Laboratory data

[experimental] BaIr2Si2 (P21/c): unit cell = a = 7.925 Å, b = 6.643 Å, c = 7.722 Å
[experimental] Nb3Sn (Pm-3n): unit cell = a = 5.289 Å
[experimental] C10H6CuN4NiS4 (P42/mmc, 298 K): unit cell = a = 6.823 Å, c = 16.143 Å, 14.45 Å³ per atom
[experimental] H9C5SN3 (P-1, 298 K): unit cell = 10.62 Å³ per atom